{"formula": "U(Al2Fe)4 (I4/mmm, for Fe, 4.2 K)", "source": "experimental", "ordered moment [μB]": 1.08}
{"formula": "Cr2FeS4 (Fd-3m, powder, for Fe)", "source": "experimental", "ordered moment [μB]": 4.2}
{"formula": "PdF3 (R-3, powder, for Pd)", "source": "experimental", "ordered moment [μB]": 1.75}
{"formula": "MgCr2O4 (Fd-3m, spinel, for Cr)", "source": "experimental", "ordered moment [μB]": 2.2}